Table 5. Energy gap of some solids
Material	E_g (eV)
BiCuTeO	0.4
RbBiS₂	1.36
Bi0.3Sb1.7Te3	0.2
Sr2F2Bi0.667S2	1.85
Tl₃Bi₃(PS₄)₄	1.88
Bi₂InNbO₇	2.7